Experimental results

composition, source, transverse speed of sound [km/s]
"SrRuO3 (Pnma, at 97% of the theoretical density, at room temperature, by ultrasonic pulse-echo, on a sintered polycrystal)", measured, 3.08
"BaSnO3 (Pm-3m, polycrystal, 95% dense)", measured, 3.814
Ca2.99Mg0.01Fe1.92Al0.08Si3O12 (Ia-3d), measured, 4.85
"Ce (Fm-3m, polycrystal)", measured, 1.284
"PbS (Fm-3m, 295 K)", measured, 2.049
GaN (P63mc), measured, 4.444
Ca(HO)2 (P-3m1), measured, 3.05
Sr (Fm-3m), measured, 1.45